Band gap
- K2Cd3Te4: 2.26 eV
- K3Ta2S11: 2.21 eV
- KC6: 0 eV
- K2Cd(SeO3)2: 4.77 eV
- K2PdC2: 2.55 eV
- KBiS2 (alloy): 1.23 eV